CaIrO3 ($E_g$ = 0.34 eV) is a narrow-gap material.

With a forbidden gap of about 0.8 eV, Ca3GeO is a semiconductor.

For CaCl2, the forbidden gap is 10.5 eV.

Ca2GeGa2S6O has a 3.15 eV forbidden gap.